Pt₃Th₇
Energy gap: 0 eV

PtBiTe
Energy gap: 0 eV

Mn₃Pt
Energy gap: 0 eV

UPt₄Au
Energy gap: 0 eV